{"formula": "NiC2(SN)2 (C2/m, powder): relative change of the Néel temperature with pressure, up to 8.4 kbar", "source": "experimental", "value [%/kbar]": 2.3}